Measured properties

Experiments find that Co3Sn2S2 (R-3m, in size, with the magnetisation along c, at 2 K, from Hall and longitudinal resistivities, on a single crystal) has an anomalous hall conductivity of 1130 S/cm.

Experiments find that Co2MnAl (Fm-3m, roughly, in size, magnetised along [001], at 2 K, by Hall measurements, on a single crystal) has an anomalous hall conductivity of 1600 S/cm.